The bandgap is 0 eV for Ir₂Si₂Th and 0 eV for Pb₃Th.